Eg(Pb2As2S5) = 1.64 eV.

Pb0.1Cd0.9I2 is a semiconductor with a band gap of 2.96 eV.

What is the band gap of PbO2? It is around 1.7 eV.

The valence and conduction bands of PbSb2S4 are separated by 1.13 eV.

The band gap of UPb3 is 0 eV, as it is metallic.

Na2MgPb is a metal (Eg = 0 eV).

PbVO2(SeO3)F is a semiconductor. Its band gap is 2.69 eV.

Cu2PbGeS4 and Pb0.67La0.22TiO3 have band gaps of 1.55 and 3.26 eV, respectively.

What is the band gap of PbSb? It has none, as it is a metal.